{"formula": "SmLiGe2 (Pnma, 200 K)", "source": "measured", "unit cell": "a = 7.764 Å"}
{"formula": "LiSO3F (C2/m)", "source": "measured", "unit cell": "a = 8.54 Å, b = 7.62 Å, c = 4.98 Å"}
{"formula": "W0.99Zn0.01O3 (P21/c, nanostructure)", "source": "measured", "unit cell": "a = 7.27 Å, b = 7.56 Å"}
{"formula": "HgAl2S4 (I-4)", "source": "measured", "unit cell": "a = 5.488 Å, c = 10.26 Å"}
{"formula": "TiTaO4 (P42/mnm)", "source": "measured", "unit cell": "c = 3.067 Å"}
{"formula": "Li2CuO2 (Immm)", "source": "measured", "unit cell": "a = 2.86 Å, b = 3.655 Å, c = 9.377 Å, 9.80 Å³ per atom"}
{"formula": "Gd3WO6Cl3 (P63/m)", "source": "measured", "unit cell": "a = 9.126 Å, c = 5.267 Å"}
{"formula": "La1.8Ba0.2NiO4 (I4/mmm)", "source": "measured", "unit cell": "a = 3.855 Å, c = 12.764 Å"}
{"formula": "KHoS2 (R-3m)", "source": "measured", "unit cell": "c = 21.878 Å"}
{"formula": "Mg0.98Ni0.02Ta2O6 (P42/mnm)", "source": "measured", "unit cell": "a = 4.719 Å, c = 9.21 Å"}
{"formula": "V2O2.94N0.06 (R-3c, nanostructure, 1 nm)", "source": "measured", "unit cell": "a = 4.963 Å, c = 14.025 Å"}
{"formula": "Ti3Al0.667Si0.333C2 (P63/mmc, 312 MAX phase, hexagonal, 300 K)", "source": "measured", "unit cell": "a = 3.074 Å, c = 18.15 Å"}